KHfCuSe3 has a 1.3 eV forbidden gap.

What is the forbidden gap of GeHfIr? It has none, as it is a metal.

HfNb is a metal, with no forbidden gap.

How wide is the forbidden gap in europium dihydride? It's 1.85 eV.